Band gap
- Bi2Mo2O9: 3.1 eV
- UBi2: 0 eV
- Bi6Fe2Ti3O18: 2.5 eV
- Cs4Cd(BiCl6)2: 3.2 eV